Some typical values of the band gap are 1.8 eV for Se (hexagonal) and 2.28 eV for LaFS0.25Se0.75.